The band gap is 0.93 eV for Cu0.75Ag0.2InTe2 and 1.89 eV for Ga0.85In0.15Se.